Table 9. Band gap of some solids
Material	Eg (eV)
Ge3Bi2Te6	0.24
GeI2	2.59
Sr2MnGe2OS6	3.2
Er(FeGe)2	0
KGaGeSe4	2.32
SrGe2O3S2	3.73